Xe is an insulator with a band gap of 9.3 eV. For Rb0.25WO3, the band gap is zero. It takes approximately 4.03 eV to lift an electron across the band gap of Li₂W₂O₇. MoWC₂ is a metallic conductor, and has no band gap. RbWTaO₆ is a wide-gap material with a band gap of around 3.8 eV. What is the band gap of Cu₂WO₄? It is 1.97 eV. LaWN₃'s band gap is 1.2 eV. Bi2Mo0.94W0.06O6 is a semiconductor. Its band gap is 2.56 eV. Another example is WS₂, with a band gap of 1.35 eV. E_g(Ba₂La₂Zn(WO₆)₂) = 3.75 eV.